Pd16S7 is a metal, with no band gap.

MgY6Si2S14 (Eg = 2.26 eV) is a semiconductor.

Another example is Lu2S3, with a band gap of 3.18 eV.

Take the band gap of K2BaP2S6 to be approximately 4.1 eV.

It takes 0.25 eV to lift an electron across the band gap of FePS.

The band gap in Sc2S3 amounts to 2.8 eV.